Ca₂BN₂Cl exhibits a bandgap of approximately 3.99 eV.

The bandgap of Mn₃B₄ is 0 eV, as it is metallic.

The bandgap of V₃B₂ is 0 eV, as it is metallic.

BMo₂ is a metal (E_g = 0 eV).